Experimental results

formula & method & unit cell \\
\hline
SrCo0.4Ni1.6As2 (I4/mmm) & experiment & a = 4.115 Å, c = 10.522 Å \\
LiPd (Pm-3m) & experiment & a = 2.986 Å, 13.31 Å³ per atom \\
BaTiO3 (Amm2) & experiment & a = 3.983 Å, b = 5.675 Å, c = 5.695 Å, 12.87 Å³ per atom \\
C6H11F6N2P (P21/c, 173 K) & experiment & a = 8.627 Å, b = 9.035 Å, c = 13.469 Å \\